EuCo₂P₂ has no bandgap: it is a metal. For HgEuGeSe₄, the bandgap is around 1.97 eV.